| Material | E_g (eV) |
|---|---|
| Sr2Ta2O7 | 4.6 |
| SrFBiS2 | 1.07 |
| Sr2SnS5 | 2.38 |
| SrCd2P2 | 1.29 |
| Sr2Si5N8 | 4.68 |
| Sr2Nb2O7 | 3.9 |